It takes 3.5 eV to lift an electron across the gap of nickelous bromide. Consider TlPb2Br0.5I4.5, which has a gap of 2.39 eV. Cesium hexabromoplatinate(IV) and Pb₇S₂Br₁₀ have gaps of 1.88 and 2.0 eV, respectively.